B2LaRh3 is a metallic conductor, and has no band gap. B4Rh4Sm has a band gap of 0 eV. It is a metal. Ta3Rh has no band gap: it is a metal. La5Rh4 has no band gap: it is a metal. Rh3Bi14 has a band gap of 0 eV. It is a metal. La2Rh3Ge5 is a metal ($E_g$ = 0 eV). For RhBi2, the band gap is zero. LaRhIn5 has a band gap of 0 eV. It is a metal. For LaRh5, the band gap is zero. Ce7Rh3 is a metal, with no band gap.